KAgPSe3's energy gap is 2.39 eV. The conduction band of K2Zn3Se4 lies around 3.0 eV above its valence band. With an energy gap of 2.04 eV, potassium bismuthate is a semiconductor. The accepted value for the energy gap of KZrCuS3 is 1.4 eV.